InSn is metallic, so its band gap is 0 eV.

Consider In3As2P, which has a band gap of 0.7 eV.

CuCd2InSe4's band gap is approximately 1.05 eV.

CeNiIn4 is a metal, with no band gap.

The valence and conduction bands of Ga0.4In1.6Se3 are separated by 2.04 eV.

The conduction band of indium(II) selenide lies around 1.25 eV above its valence band.